CeMg has no bandgap: it is a metal.

CsCdCeSe₃ is a semiconductor whose bandgap is 2.4 eV.

For CePt₄Ge₁₂, the bandgap is zero.

Take the bandgap of BaCeCuS₃ to be about 1.8 eV.